Consider Gd4Ti(SeO)4, which has a gap of 0.38 eV. The gap in CsTi0.5W1.5O6 amounts to 3.5 eV. Dy4Ti(SeO)4's gap is approximately 0.31 eV. ThB is a metal, with no gap.